Values from experiment

## GaP (F-43m, film, 4 K): Lowest superlattice emission energy (direct, type I gap) of a GaAs/GaP (001) superlattice with unequal layers, 16.5 A of GaAs and 9.6 A of GaP per period, at 4 K
Experimental results
value: 1.765 eV

## GaSe (P63/mmc, 3-layer polytype): Smallest direct band gap of GaSe with gamma (3R, R3m) stacking, against 2.169 eV for beta (2H, P63/mmc) GaSe in the same study, so going from P63/mmc to R3m stacking lowers the direct gap by 0.049 eV. The value is the gap itself, not the shift. The experiment did not distinguish gamma from epsilon stacking, and the quoting table gives no temperature
Experimental results
value: 2.12 eV

## Na3ClO (Pm-3m, powder): Arrhenius activation energy of total Na+ conduction in a nominally undoped, cold-pressed Na3OCl pellet, a conduction usually ascribed to Na-vacancy hopping; it is an apparent barrier (positive), which may include vacancy formation and grain-boundary contributions besides vacancy migration
Experimental results
value: 1.04 eV

## ZnCu2SnSe4 (I-42m, film, 295 K): Photon energy of the second interband feature above the gap in the dielectric function (fitted oscillator energy), with all Sn replaced by Ge (x = 1), at room temperature
Experimental results
value: 4 eV

## GaP (F-43m): Ionisation energy of the shallow Cd acceptor (Cd on a Ga site) in GaP: height of its level above the valence-band maximum, positive into the gap
Experimental results
value: 0.1022 eV

## GdAlO3 (Pnma, powder): Depth below the conduction-band bottom of the electron trap made by 1% Dy on the Gd site (Dy3+/Dy2+ level; positive means inside the gap), from the thermoluminescence glow peak of powder co-doped with 1% Ce
Experimental results
value: 0.75 eV

## SiC (P63mc, 4-layer polytype, film): height above the valence-band top of the deep boron acceptor level (D centre, assigned to B on a C site) in 4H-SiC, at trace boron content
Experimental results
value: 0.6 eV

## InN (F-43m, film): Indirect band gap of InN in the rocksalt structure at 13.4 GPa and room temperature (uncertainty 0.05 eV); the gap of the rocksalt phase itself, not a difference from zinc blende
Experimental results
value: 0.7 eV

## LiCl (Fm-3m): Photon energy of the fundamental absorption band of the F centre (neutral Cl vacancy) in LiCl, its lowest excitation within the defect. This is the lower end of the measured range of 3.1 to 3.3 eV
Experimental results
value: 3.1 eV

## CsF (Fm-3m): Photon energy at the centre of the optical absorption band of the F centre (a fluorine vacancy holding one electron) in CsF; a transition of the defect inside the band gap, not a shift of the gap
Experimental results
value: 1.88 eV

## SiC (P63mc, 4-layer polytype): Depth below the conduction band edge of the deeper vanadium-related level in 4H-SiC, which pins the Fermi level when boron exceeds nitrogen and only V4+ is seen (Ec minus level, positive is deeper in the gap)
Experimental results
value: 1.57 eV

## InP (F-43m): Energy of the Hf-related level HfB in dilute Hf-doped n-type InP, relative to the conduction band edge (negative means below it); one of three Hf-related levels, not the one attributed to isolated substitutional Hf
Experimental results
value: -0.15 eV

## BaF2 (Fm-3m, nanostructure): Activation energy (positive) for long-range fluoride-ion migration, from dc conductivity, in nanocrystalline fluorite-type BaF2 with 40% of the Ba replaced by La and compensated by extra fluorine (Ba0.6La0.4F2.4)
Experimental results
value: 0.59 eV

## ZnO (P63mc, film): Band gap of a wurtzite (0001) ZnO/MgO superlattice with unequal layers, 1.3 nm of ZnO and 6.0 nm of MgO per period (the gap itself, not a shift)
Experimental results
value: 3.7 eV

## GaN (P63mc, film): Valence band offset to AlN (height of the film's valence band maximum above AlN's) of wurtzite GaN with 15% of the Ga replaced by Sc; it rises with Sc content, from 0.42 eV for pure GaN on AlN
Experimental results
value: 0.95 eV

## Ta (Im-3m): Migration enthalpy (barrier for one jump) of a Ta monovacancy in bcc Ta
Experimental results
value: 0.7 eV